Sr2Ni0.6Zn0.4TeO6
Band gap: 3.8 eV

Ni2SnU2
Band gap: 0 eV